Measured properties

| formula | unit cell, experimental |
|---|---|
| As2Pt (Pa-3) | a = 5.97 Å, 17.7 Å³ per atom |
| Al4P4C3O16 (Iba2, 100 K) | a = 14.8 Å, b = 27.36 Å, c = 8.34 Å, 15.6 Å³ per atom |